Cu₂Tl₂SnS₄ possesses a gap of 1.4 eV.

CuIn0.88Ga0.12Se2 is characterized by a gap of approximately 1.02 eV.